BiRu
Bandgap: 0 eV

Cs3Sb1.48Bi0.52Cl9
Bandgap: 2.83 eV

Cs3Bi1.6Sb0.4Br9
Bandgap: 2.52 eV

BiBr
Bandgap: 0.22 eV

Sr3.00N0.97O0.050Bi1.060
Bandgap: 0.89 eV

Bi4Rh
Bandgap: 0 eV

EuFBiS2
Bandgap: 0 eV

Ba2TbBiO6
Bandgap: 0.92 eV

CaBi4Ti4O15
Bandgap: 3.36 eV

Al2Ag2Bi2S3Cl8
Bandgap: 2.2 eV